Measured properties

Task: give the experimental result for GaAs (F-43m, nanostructure, zinc blende, photoluminescence excitation, 6 K).
Answer: band gap 1.52 eV

Task: give the experimental result for LaSeF (P4/nmm, powder, diffuse reflectance).
Answer: band gap 2.3 eV

Task: give the experimental result for Si0.026Ge0.966Sn0.008 (Fd-3m, diamond-type random alloy, photoluminescence, 293 K).
Answer: band gap 0.69 eV

Task: give the experimental result for Ta0.5Hf0.5N0.5O1.5 (P21/c, diffuse reflectance).
Answer: band gap 2.27 eV

Task: give the experimental result for SbO2 (Pna21, powder, UV-vis absorption at room temperature).
Answer: band gap 3.26 eV

Q: What band gap has been measured for Ag2MoO4 (Fd-3m, nanostructure, cubic spinel, UV-Vis absorption)?
A: 3.24 eV.

Q: What band gap has been measured for Hg3AsSe4Br (P63mc, optical absorption)?
A: 2.1 eV.

Task: give the experimental result for In0.82Ga0.18As (F-43m, photoluminescence, 12 K).
Answer: band gap 0.54 eV